The energy gap is 3.4 eV for Sb₄Cl₂O₅, 2.4 eV for Cu(OH)Cl, 1.45 eV for CuSe₂Cl and 3.04 eV for Cs₂PbI₂Cl₂.